Ga0.2In0.8P
Band-gap energy: 1.54 eV

IrP₂
Band-gap energy: 1.1 eV

MgSiP₂
Band-gap energy: 2.03 eV

AgZnPS₄
Band-gap energy: 2.76 eV

KB₃P₂S₁₀
Band-gap energy: 3.49 eV

Cd₄P₂Cl₃
Band-gap energy: 2.21 eV